Take the band gap of ZnSe to be 2.7 eV.

Eg(LaFS0.11Se0.89) = 2.23 eV.